Reported measurements

compound & method & value [A] \\
\hline
AlN (P63mc, film): Out-of-plane lattice constant c of wurtzite Al(1-x)Sc(x)N, which stays at this value within 0.005 angstrom as the Sc fraction x on the Al site rises in epitaxial layers (x up to 0.20) & experiment & 4.989 \\
YGa2 (P6/mmm, powder): Lattice constant a under a hydrostatic pressure of 4.4 GPa (4.19 A at zero pressure) & experiment & 4.135 \\
NaTiO2 (R-3m, powder): Co-O bond length around Co on the Ti site in O3 NaTiO2 with 33% of the Ti replaced by Co (Co2+, fully sodiated electrochemically to Na1.0), from Co K-edge EXAFS; an absolute length, not a change & experiment & 2.097 \\
NbO2 (I41/a, powder): Lattice constant c of alpha-NbO2 at a pressure of 5.6 GPa, where it coexists with beta-NbO2 (down from 5.9878 A at ambient pressure) & experiment & 5.9482 \\
Ba(AsPd)2 (P4/mmm, 295 K): Lattice constant a at room temperature of the unchanged P4/mmm (CeMg2Si2-type, one formula unit per cell) polymorph of BaPd2As2, the reference for comparison with the I4/mmm polymorph; the value itself, not a difference & experiment & 4.3438 \\
GaSb (F-43m): Ga-Sb nearest-neighbour bond length (+/- 0.01 A) in GaSb1-xAsx, one value given for compositions on both sides of the miscibility gap (x up to 0.11 and x from 0.9); it stays distinct from the Ga-As length & experiment & 2.63 \\
AlNi (Pm-3m, polycrystal, 295 K): Ti–Al second-neighbour distance (±0.03 Å, 6 neighbours) around Ti in B2 NiAl with 8.91 at.% Ti (Al47.46Ni43.63Ti8.91), with Ti found on the Al sublattice, not the Ni one & experiment & 2.88 \\
LaGaO3 (Pnma, film): Out-of-plane pseudocubic lattice constant (uncertainty 0.04 A) of a LaGaO3 film under biaxial tensile strain, with its in-plane lattice constant matched to that of SrTiO3(001) (about +0.5%, positive being tensile) & experiment & 3.86 \\
C (Fd-3m): Lattice constant c of carbon in the hexagonal diamond structure (lonsdaleite, P63/mmc) instead of cubic diamond, at ambient conditions. This is the hexagonal cell's own value, not a difference & experiment & 4.16 \\
Bi2TeSe2 (R-3m, powder): Lattice constant c (hexagonal axes) of rhombohedral Bi2Se2Te compressed to 10.7 GPa, where the monoclinic C2/m phase first appears & experiment & 27.421 \\
AgBr (Fm-3m): Cubic lattice constant a of rocksalt AgBr under a pressure of 1.5 GPa, down from 5.7721 A at zero pressure & experiment & 5.7103 \\
Sr3Ti2O7 (I4/mmm, powder): Site-averaged (Ti,Fe)-O bond length along c to the inner apical oxygen (middle of the double perovskite block) with one Ti in 4 replaced by Fe; 1.995 A in undoped Sr3Ti2O7 & experiment & 2 \\
AlN (P63mc, film): Mean Sc-N nearest-neighbour bond length (+/- 0.03 A) for four-coordinated Sc on the Al site of wurtzite AlN with 25% of Al replaced by Sc; longer than the Al-N bond of about 1.9 A in pure AlN & experiment & 2.11 \\
NpSeO (P4/nmm): Shorter of the two Np-S bond lengths when all the Se of NpOSe is replaced by S (the isostructural end member NpOS, not a dilute dopant); the shorter Np-Se bond in unsubstituted NpOSe is 3.0055 A, so S shortens the bond & experiment & 2.889 \\
NiS (P63/mmc): Shortest Ni-Ni distance, within the Ni3 triangles, of NiS in the R3m millerite structure at room temperature & experiment & 2.534 \\
SiC (F-43m): Distance of dilute In atoms from the ideal substitutional Si site in 3C-SiC after room-temperature implantation (4e12 cm-2): lower end of the reported range 0.12-0.20 A. It is an off-site displacement, not a bond-length change, and falls to the vibrational amplitude for implantation at 800 °C & experiment & 0.12 \\
MoP (P-6m2, powder, 295 K): Lattice constant c (absolute value) under 60.6 GPa of quasi-hydrostatic pressure (solid neon) at room temperature, still in the WC-type structure; it shrinks from 3.1993 A at 0.8 GPa in the same run & experiment & 3.0664 \\
MgB2 (P6/mmm, polycrystal, 295 K): In-plane lattice constant a at room temperature of Mg0.5Al0.5B2, the naturally ordered MgB2/AlB2 superlattice in which single Mg and Al planes alternate along c (n = 1); pure MgB2 has 3.0857 A in the same work & experiment & 3.052 \\
TaC (Fm-3m, (001) face): Rumpling of the second layer of TaC(001): height of the C atoms above the Ta atoms along the surface normal (positive means C lies further out) & experiment & 0.04 \\
K2PdBr4 (P4/mmm, 290 K): Mean Pd–halogen bond length over the shared Br/Cl site in K2PdBr2.31Cl1.69 (42% of Br replaced by Cl), shorter than the 2.444 Å of pure K2PdBr4 & experiment & 2.4 \\
InN (P63mc, film): Mean Ga-Ga second-neighbour distance with 22.2% of the In in InN replaced by Ga (uncertainty 0.07 A; In-In is 3.52 A in pure InN) & experiment & 3.31 \\
NaNbO3 (R3c, powder): Lattice constant a (hexagonal axes) of the ilmenite R-3 polymorph of NaNbO3 (absolute value, not a change) & experiment & 5.343 \\
MnAl2O4 (Fd-3m, 296 K): Mean tetrahedral cation-oxygen bond length with Al on 10% of the tetrahedral Mn sites (and as many Mn on Al sites); the antisites shorten it from the 2.036 Å reference length for tetrahedral Mn2+-O in spinels & experiment & 2.0034 \\
SiO2 (P42/mnm, 297 K): Length of the two long (apical) cation-O bonds, averaged over Si and Al sites, in stishovite with about 1.9% of Si replaced by Al; unchanged within error from 1.8071 A in undoped stishovite & experiment & 1.806 \\
LaNiO3 (R-3c, powder, 300 K): Average (Ni,Co)-O bond length at room temperature with 30% of the Ni replaced by Co, up from 1.9319 A in undoped LaNiO3 & experiment & 1.9383 \\
SrTiO3 (Pm-3m, powder): Largest cubic lattice constant reached when Ta replaces Ti in SrTiO3 ceramics: a rises with Ta content up to this maximum, whatever the Sr deficiency (an absolute value, not a change; the abstract does not give the Ta content at the maximum) & experiment & 3.93 \\
InSb (F-43m, film): Relaxed cubic lattice constant of InSb1-xBix extrapolated linearly to x = 1 (zinc-blende InBi), from films with up to 2.4% of the Sb replaced by Bi; the lattice expands linearly with Bi content (uncertainty 0.010 A) & experiment & 6.626 \\
LiFeAs (P4/nmm, 90 K): Lattice constant c of LiFeAs at 90 K in its observed state without magnetic order (no magnetic or structural transition on cooling); the value itself, not a change & experiment & 6.319 \\
Sb2Te (P-3m1, powder): Stacking-axis length c of Sb2Te-type Sb70Te30 with 2.5 at.% Sn, down from 17.618 A without Sn (the doped cell is slightly sheared and was refined in C2/m) & experiment & 17.581 \\
Nb2AlC (P63/mmc, film): Out-of-plane lattice constant c of an epitaxial (0001) Nb2AlC film compressed in plane by MgO(111), longer than the quoted bulk value of 13.888 A (uncertainty 0.027 A; nominal lattice mismatch 4.1%, the strain actually retained was not measured) & experiment & 13.96 \\
UO2 (Fm-3m, film): Thickness of the thinnest epitaxial film in a 250-4500 Å series in which antiferromagnetic order was found. All films kept the bulk Néel temperature, but with a continuous rather than first-order transition. These are substrate-bound films, not free (111) slabs & experiment & 250 \\
NaC (I41/acd, the setting): Lattice constant b of the orthorhombic Immm polymorph of Na2C2 (the alternative to tetragonal I41/acd), in the setting with a < c < b and two Na2C2 per cell; an absolute value, not a change & experiment & 6.4007 \\